composition, source, band gap [eV]
"SmScO3 (Pnma, film, ellipsometry)", measured, 5.5
"Bi4Ti3O12 (Aea2, powder, orthorhombic layered perovskite (Aurivillius), UV-vis diffuse reflectance spectroscopy)", measured, 3.3
"Pb2WO5 (C2/c, powder, UV/Vis reflectance edge)", measured, 3.4
CsDyZnS3 (Cmcm), measured, 3.8
"ZnNd0.05Fe1.95O4 (Fd-3m, doped, cubic spinel, UV-Vis diffuse reflectance)", measured, 1.4
"TiO2 (P42/mnm, rutile)", measured, 3.0
"SbI3 (R-3, optical absorption, 295 K)", measured, 2.1
"GaP (F-43m, an indirect gap, at 1.3 K)", measured, 2.4
"Zn0.95Cr0.05O (P63mc, nanostructure, diffuse reflectance)", measured, 3.3
"Sn2SbS2I3 (Cmcm, photoconductivity)", measured, 1.5
"BiNiO3 (P-1, powder, triclinic distorted perovskite, soft X-ray emission and absorption)", measured, 1.1
"MgWO4 (P2/c, excitation threshold of thermally stimulated luminescence, 77 K)", measured, 5.0